The valence and conduction bands of BaIn2O4 are separated by approximately 2.8 eV.

Li2BaSiSe4 is known to have a band gap of about 2.47 eV.

What is the band gap of BaMo6Se8? It has none, as it is a metal.

The band gap of BaZnGeSe4 (2.46 eV) is narrower than that of Ba5Ta4O15 (3.9 eV).

Ba4SiSb2Se11 has a band gap of 1.43 eV.

Take the band gap of Ba4In8Sb16 to be 0.1 eV.

The band gap in BaYSi4N7 amounts to 4.9 eV.

Consider Ba0.5Sr0.5Nb2O6, which has a band gap of about 3.4 eV.

BaAl2S4 is a wide-gap material. Its band gap is approximately 4.1 eV.